Another example is TmNiSb, with a forbidden gap of 0.26 eV.

LaSb2 is metallic, so its forbidden gap is 0 eV.

RuSb2Te is known to have a forbidden gap of approximately 1.2 eV.

The valence and conduction bands of Bi1.1Sb0.9Te2S are separated by around 0.36 eV.